GaSb (F-43m, at 6000 nm) | experimental | refractive index 3.824
Hg2Cl2 (I4/mmm, at 632.8 nm, along c) | experimental | refractive index 2.62
FeH4(ClO)2 (C2/m, at 589 nm, least principal value) | experimental | refractive index 1.605
TlGaS2 (C2/c, in the basal plane, 300 K) | experimental | refractive index 2.51
Na2SO4 (Fddd, powder, at 589 nm, middle principal value) | experimental | refractive index 1.475
Fe2.9Mg0.1P2H8O12 (P21/c, at 589 nm, middle principal value) | experimental | refractive index 1.667
K0.94Na0.06FeS2O8 (C2/m, at 589 nm, greatest principal value) | experimental | refractive index 1.698
ZnO (P63mc, film, at 500 nm, hexagonal (wurtzite)) | experimental | refractive index 2.01
LiF (Fm-3m, at 587.56 nm, 293 K) | experimental | refractive index 1.3921
NH4ClO4 (Pnma, powder, at 589 nm, greatest principal value) | experimental | refractive index 1.487
AlO3H3 (P21/c, at 589 nm, greatest principal value) | experimental | refractive index 1.587
K2TiF6 (P-3m1, powder, at 589 nm, along c) | experimental | refractive index 1.456
NH4CdCl3 (Pnma, powder, at 589 nm, middle principal value) | experimental | refractive index 1.714
GaAs (F-43m, film, at 1300 nm, zinc blende, 293 K) | experimental | refractive index 3.405
Y3Al5O12 (Ia-3d, at 595.4 nm) | experimental | refractive index 1.832
ScBO3 (R-3c, at 589 nm, least principal value) | experimental | refractive index 1.78
SiC (P63mc, 4-layer polytype, in the basal plane, 300 K) | experimental | refractive index 2.561
KTaO3 (Pm-3m, at 1539 nm) | experimental | refractive index 2.152
Zn0.95Fe0.05Al2O4 (Fd-3m, doped, gahnite) | experimental | refractive index 1.7778
CdGeAs2 (I-42d, at 11000 nm, along c) | experimental | refractive index 3.5896
AlSi2HO6 (P-1, at 589 nm, least principal value) | experimental | refractive index 1.556
GaPO4 (P3121, along c) | experimental | refractive index 1.611
CaMoO4 (I41/a, at 589 nm, in the basal plane) | experimental | refractive index 1.974
SnPS3 (Pc, at 633 nm, least principal value) | experimental | refractive index 2.9309
GaAs (F-43m, film, at 1550 nm, zinc blende, 293 K) | experimental | refractive index 3.378
SrF2 (Fm-3m, powder, at 589 nm) | experimental | refractive index 1.435
Bi2Te3 (R-3m, at 11000 nm, 118 K) | experimental | refractive index 9.2
CdSb (Pbca, at 3000 nm, greatest principal value) | experimental | refractive index 4.78
PbIn6Te10 (P3221, at 2000 nm, along c) | experimental | refractive index 3.12
C (Fd-3m, at 10000 nm, diamond cubic) | experimental | refractive index 2.376
KTa0.86Nb0.14O3 (Pm-3m, at 633 nm) | experimental | refractive index 2.2384
TeO2 (P41212, at 639 nm, alpha-TeO2 (paratellurite), in the basal plane) | experimental | refractive index 2.2565